Copper cadmium germanium selenide's bandgap is about 1.2 eV. PbS0.5Se0.5 is characterized by a bandgap of 0.33 eV. Cobalt diselenide is a metallic conductor, and has no bandgap. The valence and conduction bands of Cd₅Te₄Se are separated by around 1.43 eV. Another example is bismuth(III) selenide (Bi₂Se₃), with a bandgap of 0.27 eV. In0.8Ga1.2HgSe4 has a wider bandgap (1.89 eV) than BaCdGeSe₄ (1.77 eV). The bandgap in Cu₂EuGeSe₄ amounts to 1.74 eV. The conduction band of Pb₄SeBr₆ lies around 1.6 eV above its valence band. Cu₂BaSnSeS₃ has a bandgap of 1.8 eV.